CsTl0.84Cl3 is a semiconductor with a band gap of around 2.5 eV. Another example is Cs2SnI3.18Br2.82, with a band gap of 1.52 eV. The band gap in Cs2LiYBr6 amounts to around 5.7 eV. The accepted value for the band gap of CsMg0.25W1.75O6 is around 3.5 eV. Cs2SnCl6 possesses a band gap of 3.9 eV. With a band gap of approximately 3.8 eV, CsYSiS4 is a wide-gap material.